| Crystal | Eg (eV) |
|---|---|
| Pr4Se3O4 | 1.87 |
| Pr2TeO2 | 2.6 |
| praseodymium orthovanadate (PrVO4) | 3.06 |
| praseodymium monosilicide | 0 |
| praseodymium (Pr) | 0 |
| Pr3WO6Cl3 | 3.34 |